With a band gap of 0.96 eV, Cu0.88Ag0.1InTe2 is a semiconductor. The band gap of Cd₄HgTe₅ is about 1.05 eV. It takes 0.9 eV to lift an electron across the band gap of AuTeI. Cd₃In₂Te₆ is a semiconductor. Its band gap is 1.16 eV. E_g(Ba₂YGaTe₅) = 1.08 eV. AuIn₅Te₈ possesses a band gap of around 0.77 eV.